Band gap
- Sb1.97Cr0.03Te3: 0.17 eV
- strontium chromate (SrCrO₄): 2.44 eV